Band gap
- KBiSe2 (alloy): 0.84 eV
- La2Se3: 2.3 eV